Values from experiment

compound, source, value [GPa]
"NiI2 (R-3m, layered, bulk): insulator-to-metal transition", measured, 19